The bandgap is 3.5 eV in Sr2Co(BO3)2, against 3.3 eV in Sr0.95Ti0.995Cu0.005O3.